Na has no band gap: it is a metal.

NaTePO5 exhibits a band gap of 3.83 eV.

Na2SrSnS4 has a wider band gap (3.12 eV) than Na2CuSbS3 (1.8 eV).

NaAl(MoO4)2 possesses a band gap of around 4.5 eV.

The valence and conduction bands of NaIn5S8 are separated by about 2.4 eV.

The accepted value for the band gap of Na0.75Cu0.25In5S8 is 1.85 eV.

What is the band gap of Na3Sb? It is 1.1 eV.

Na6Pb3(PS4)4 has a band gap of approximately 2.7 eV.

Na2Nb4O11 is a wide-gap material with a band gap of 3.6 eV.